Table 8. Band gap of some solids
Material	E_g (eV)
BiB2O4(OH)	4.28
Y0.667Cu3Ti4O12	1.8
KBiO3	2.04
LaNbO4	4.35
In2O3	2.8
MoO3	3.0